TaGe1.5Si0.5 is a metallic conductor, and has no band gap. ReSi is metallic, so its band gap is 0 eV. The valence and conduction bands of Na2SrSiS4 are separated by 3.87 eV. Consider Ru2Si3 (orthorhombic), which has a band gap of about 1.08 eV. La3Ni4Si4 is a metal, with no band gap. Another example is Ba0.42Sr0.58Si2, with a band gap of 1.17 eV.